Consider barium monoaluminate (BaAl₂O₄), which has a gap of around 5.8 eV. The gap is 6.19 eV in BaAl₂B₂O₇, against 3.63 eV in Ba₃S(GeOS₃). Consider barium sulphide, which has a gap of 3.8 eV. Ba1.812H2.618Br is characterized by a gap of 3.1 eV. KBa₂Ta₃O₁₀ ($E_g$ = 3.5 eV) is a wide-gap material.